LiRh has a bandgap of 0 eV. It is a metal. Re6Se8Cl2 is known to have a bandgap of 1.58 eV.